Values from experiment

C13H28 (Fmmm) by measurement -> melting point 268 K
TiAu (Pm-3m) by measurement -> melting point 1770 K
Bi12SiO20 (I23) by measurement -> melting point 1170 K
NbO2 (P42/mnm) by measurement -> melting point 2190 K
KI (Fm-3m) by measurement -> melting point 958 K
GdCl3 (P63/m) by measurement -> melting point 873 K
GeRu (P213) by measurement -> melting point 1780 K
Pb2CdF6 (Fm-3m) by measurement -> melting point 1020 K
Mn5Si3 (P63/mcm) by measurement -> melting point 1570 K
La (Im-3m) by measurement -> melting point 1190 K
MnS (Fm-3m) by measurement -> melting point 1880 K
Gd2O3 (Im-3m) by measurement -> melting point 2660 K
SrGa2 (P6/mmm, polycrystal) by measurement -> melting point 1320 K
GdCl3 (P63/m) by measurement -> melting point 875 K
Kr (Fm-3m) by measurement -> melting point 116 K
CePd5Al2 (I4/mmm, polycrystal) by measurement -> melting point 1350 K
Cs2MnP2Se6 (P21/c, powder) by measurement -> melting point 1100 K
C9H6FNO3S (P-1) by measurement -> melting point 342 K
C6H6 (Pbca, polycrystal) by measurement -> melting point 279 K
GaAs (F-43m) by measurement -> melting point 1510 K
CaCl2 (P42/mnm) by measurement -> melting point 1050 K
CH2ClF (P21) by measurement -> melting point 140 K
CuZr (Pm-3m) by measurement -> melting point 1220 K
HgSe (F-43m) by measurement -> melting point 1070 K